The gap of Ga is 0 eV, as it is metallic. What is the gap of FeGa2.724Al0.276? It is 0.42 eV. What is the gap of Ga₂Se₃ (sphalerite)? It is around 1.98 eV. How wide is the gap in Y₃GaS₆? It's 2.88 eV. What is the gap of TiGa₃? It has none, as it is a metal. The accepted value for the gap of Ga0.5In0.5As is around 0.72 eV.